CuTe₂
Band gap: 0 eV

CdSe0.4Te0.6
Band gap: 1.4 eV

Sn₃Th
Band gap: 0 eV

B₆Th
Band gap: 0 eV